formula	unit cell (measured)
SnSb2Te4 (R-3m, powder)	a = 4.298 Å, c = 41.43 Å
LiNbO3 (R3c, powder, ferroelectric rhombohedral, hexagonal setting)	a = 5.149 Å, c = 13.862 Å
NaNbO3 (Pbcm)	a = 5.506 Å, b = 5.566 Å, c = 15.52 Å, 11.89 Å³ per atom
TbVSe2O8 (P21/m, 293 K)	13.14 Å³ per atom
Sr2Pd3P3 (Immm)	a = 4.199 Å, b = 4.212 Å, c = 34.227 Å
LiCrTe2 (P-3m1, 175 K)	a = 3.951 Å, c = 6.62 Å
K3ZrH2SO5F5 (P21/c)	14.51 Å³ per atom
C10H10Br2O2 (Cc, 295 K)	a = 5.451 Å, b = 18.595 Å, c = 11.426 Å
Ba5Tm8Zn4O21 (I4/m)	a = 13.673 Å, c = 5.675 Å, 13.96 Å³ per atom
Te0.821Se0.179 (P3121, nanostructure)	c = 5.773 Å
Cr0.5V0.5B2 (P6/mmm)	a = 2.99 Å, c = 3.045 Å
Tb2Ni2Sn (P4/mbm)	a = 7.326 Å, c = 3.717 Å
GaPt2 (Pmma)	a = 16.44 Å, b = 3.922 Å, c = 5.488 Å, 14.74 Å³ per atom
Nb2P0.38As0.62C (P63/mmc, 293 K)	a = 3.307 Å, c = 11.776 Å
EuGa2P2 (P2/m, 100 K)	a = 9.282 Å, b = 3.897 Å, c = 12.078 Å
C9H10NO3S (C2, 293 K)	10.24 Å³ per atom
C7H6ClNO2 (P-1, 293 K)	a = 3.872 Å, b = 5.807 Å, c = 17.372 Å